Measured properties

compound, source, bulk modulus [GPa]
"C (Fd-3m, diamond)", experimental, 442
"Fe2SiO4 (Fd-3m, powder, gamma (spinel))", experimental, 189
"La3O2(CN3) (Pnma, orthorhombic Pnma)", experimental, 146
Ti5Si3 (P63/mcm), experimental, 140
"B (Pnnm, powder, gamma-orthorhombic (B28))", experimental, 237
"PbMoO4 (I41/a, powder, scheelite)", experimental, 67
NbN (Fm-3m), experimental, 292
"ZrMn2 (P63/mmc, powder)", experimental, 150